| Compound | $E_g$ (eV) |
|---|---|
| silver | 0 |
| AgGaSiSe4 | 2.63 |
| Ag8SnSe6 | 0.82 |
| Cd2GaAgS4 | 2.28 |
| AgGaGe2Se6 | 2.15 |
| AgLu(MoO4)2 | 3.08 |
| AgAlP2Se6 | 2.42 |
| silver metagermanate (Ag2GeO3) | 1.8 |
| Cs2InAgBr6 | 2.36 |
| AgBi3S5 | 0.6 |